| Crystal | Energy gap (eV) |
|---|---|
| CsGdZnS3 | 3.7 |
| Gd3Sc2Ga3O12 | 6.4 |
| Gd2CCl2 | 0.39 |
| CsCdGdSe3 | 2.6 |
| GGG (Gd3Ga5O12) | 5.7 |
| GdPt3Si | 0 |